ZnBi12O20 is a semiconductor. Its energy gap is around 2.69 eV.

Ce2Zn17 is a metallic conductor, and has no energy gap.

Cu2ZnSn0.8Si0.2Se4 is a semiconductor. Its energy gap is approximately 1.3 eV.

Take the energy gap of Cu2ZnSiSe4 to be approximately 2.2 eV.